Take the energy gap of Cd0.2595Hg0.7405Te to be approximately 0.16 eV. What is the energy gap of PbIn6Te10? It is about 1.08 eV.